The conduction band of PrFeO₃ lies 1.99 eV above its valence band.

Zinc iron oxide (ZnFe₂O₄) and Ag₂Ta₄O₁₁ have band gaps of 1.9 and 3.9 eV, respectively.

For Ti0.997V0.003O2, $E_g$ = 3.16 eV.

Lead bismuth niobate (PbBi₂Nb₂O₉) is known to have a band gap of 2.88 eV.

With a band gap of 4.43 eV, barium molybdate(VI) is a wide-gap material.